Measured properties

[lab-measured] La5Re3FeO16 (P-1, powder): unit cell = c = 10.19 Å
[lab-measured] Nb2SB0.2C0.8 (P63/mmc, 293 K): unit cell = a = 3.293 Å, c = 11.51 Å
[lab-measured] C2H6Zn (P21/c, 150 K): unit cell = b = 7.497 Å
[lab-measured] Co1.7Fe1.3O4 (Fd-3m): unit cell = a = 8.286 Å
[lab-measured] Ca4DyB3O10 (Cm, powder, 295 K): unit cell = a = 8.082 Å, b = 16.027 Å, c = 3.541 Å
[lab-measured] ZnV2O6 (C2/m, powder): unit cell = a = 9.245 Å, b = 3.528 Å, c = 6.573 Å
[lab-measured] CsErZnTe3 (Cmcm, 153 K): unit cell = a = 4.36 Å, b = 16.706 Å, c = 11.534 Å, 35.01 Å³ per atom
[lab-measured] CuGa0.4Al0.6O2 (Pna21): unit cell = a = 5.388 Å, b = 6.533 Å, c = 5.223 Å
[lab-measured] SiB11H15C4Br6 (P-1, 150 K): unit cell = 13.51 Å³ per atom
[lab-measured] CaNiP2O7 (P-1): unit cell = 11.32 Å³ per atom
[lab-measured] H9C6NO2 (P212121, 100 K): unit cell = a = 4.382 Å, b = 7.713 Å, c = 19.039 Å, 8.94 Å³ per atom
[lab-measured] Mo3H16C3N2O12 (P-1, 291 K): unit cell = 9.67 Å³ per atom
[lab-measured] CsO2 (I4/mmm, powder, 295 K): unit cell = a = 4.469 Å, c = 7.324 Å
[lab-measured] Ti1.86V0.14O3 (R-3c): unit cell = a = 5.109 Å, c = 13.812 Å
[lab-measured] K5SnAs3 (P21/c, 293 K): unit cell = 32.29 Å³ per atom
[lab-measured] Eu3GaP3 (Cmce): unit cell = a = 18.543 Å, b = 6.335 Å, c = 12.276 Å, 25.75 Å³ per atom
[lab-measured] PrAsTe (Pnma, 153 K): unit cell = a = 7.728 Å, b = 4.12 Å, c = 10.137 Å
[lab-measured] Lu2Ge2O7 (P43212): unit cell = a = 6.72 Å, c = 12.205 Å
[lab-measured] CaH4SO6 (C2/c, 320 K): unit cell = 10.32 Å³ per atom
[lab-measured] C2H5Cl (P21/c, 100 K): unit cell = a = 5.282 Å, b = 9.815 Å
[lab-measured] RbNa2Mn3P4ClO14 (C2/c, 293 K): unit cell = 13.37 Å³ per atom
[lab-measured] C9H9O2S (C2, 296 K): unit cell = 10.40 Å³ per atom
[lab-measured] C16H8F2N2O2 (P21/c, 100 K): unit cell = a = 8.249 Å, b = 6.028 Å, c = 12.284 Å
[lab-measured] BaTi18Mn3O38 (R-3): unit cell = a = 10.437 Å, c = 20.887 Å, 10.95 Å³ per atom
[lab-measured] UAl3Ni2 (P6/mmm): unit cell = a = 5.207 Å, c = 4.017 Å
[lab-measured] CdH9C4N3O6 (R-3c, 150 K): unit cell = a = 9.233 Å, c = 19.292 Å, 10.32 Å³ per atom
[lab-measured] C7S2N2F5 (C2/c, 180 K): unit cell = 13.67 Å³ per atom
[lab-measured] Mn3(PO4)2 (P21/c): unit cell = a = 5.234 Å, b = 6.674 Å
[lab-measured] Eu3Ag2Sn2S8 (I-43d, 300 K): unit cell = a = 14.288 Å
[lab-measured] Mn2ScTaO6 (R3, powder): unit cell = a = 5.326 Å, c = 14.16 Å
[lab-measured] MnH8C3N2O6 (Pna21, 290 K): unit cell = a = 8.945 Å, b = 7.84 Å, c = 11.767 Å, 10.32 Å³ per atom
[lab-measured] C22H23NO4 (P-1, 173 K): unit cell = 9.57 Å³ per atom